In the laboratory, TmMn6Ge6 (P6/mmm) shows a unit cell of a = 5.219 Å, c = 8.139 Å.

According to lab measurements, Co6Mo6C (Fd-3m, powder, 295 K) has a unit cell of a = 10.907 Å.

In the laboratory, GdNiO3 (Pnma, powder, 303 K) shows a unit cell of a = 5.49 Å, b = 7.512 Å, c = 5.26 Å.

According to lab measurements, Sr3SnO (Pm-3m, powder, 300 K) has a unit cell of a = 5.137 Å.